Hg0.8Cd0.2Te has a 0.17 eV band gap.

For AgTe₃, the band gap is zero.

USbTe has a band gap of 0 eV. It is a metal.

Ga2Se0.3Te2.7 is known to have a band gap of about 1.15 eV.

With a band gap of 0.25 eV, Ag₂GeTe₃ is a narrow-gap material.

It takes 0.5 eV to lift an electron across the band gap of GST225 (Ge₂Sb₂Te₅).